Reported measurements

compound, source, magnetic anisotropy constant [MJ/m³]
"CrO2 (P42/mnm, at 7 K, on a single crystal)", experimental, 0.045
"CrBr3 (R-3, at 5 K, by SQUID magnetometry, on a single crystal)", experimental, 0.086